The conduction band of C22H14 (P-1) lies 1.78 eV above its valence band. The band gap of ScC is 0 eV, as it is metallic. C5H6IN3O2 has a band gap of about 2.53 eV. C7H8N2O2 is a semiconductor whose band gap is 2.49 eV. C2RhU2 is a metal, with no band gap. For BiTeBr, Eg = 0.62 eV.